- ZrAl3 (I4/mmm, polycrystal, 873 K): Solid solubility limit of Y in tetragonal ZrAl3 at 873 K, in atomic percent of all atoms: the most Y that the phase took up, in place of Zr (measured phase composition 73.21 Al, 2.56 Y, 24.23 Zr at.%), in equilibrium with Al3Y and Al2Y: value (lab-measured) 2.56 at.% Y